Table 4. Bandgap of some solids
Material	$E_g$ (eV)
Mg2Ge	0.54
Cd3Mg	0
MgZn2	0
CsMgCl3	8.5
MgAl2S4	4.14
Mg3N2	2.8